- CdTe (F-43m): Acceptor level of a single Au atom on a Cd site in CdTe, as the hole binding energy measured upward from the valence-band maximum (positive = inside the gap), from the donor-acceptor pair luminescence line at 1.335 eV; dilute limit, about 1e17 Au per cm3 or less: value (measured) 263 meV
- WS2 (R3m, film, 1 layer): Spin-orbit splitting between the two empty in-gap states of a single neutral S vacancy in monolayer WS2 (upper state minus lower state): value (measured) 252 meV
- AlAs (F-43m, film): Strain splitting of the X conduction-band minima of AlAs under the slight (001) biaxial compression of lattice matching to GaAs (in-plane strain about -0.14%, tensile positive): the out-of-plane (longitudinal) valley lies above the two in-plane (transverse) valleys by this amount, confinement excluded: value (measured) 23 meV
- SiC (P63mc, 4-layer polytype): ionisation energy (depth below the conduction band edge) of the P donor on the cubic site of 4H-SiC at about 3.2e18 P per cm3 (P is generally taken to replace Si rather than C): value (measured) 82 meV